Cu₆Ge₆O₁₈
Energy gap: 3.47 eV

HoVO₄
Energy gap: 3.79 eV

NiNb₂O₆
Energy gap: 2.2 eV

BaIn₂O₄
Energy gap: 2.8 eV

Pb₂V₃Se₅O₁₈
Energy gap: 3.14 eV

Ca₃WO₆
Energy gap: 3.6 eV

Sr₂CeIrO₆
Energy gap: 0.3 eV

La₄Se₃O₄
Energy gap: 1.89 eV

Co₂GeO₄
Energy gap: 3.16 eV

Gd₂CuO₄
Energy gap: 1.41 eV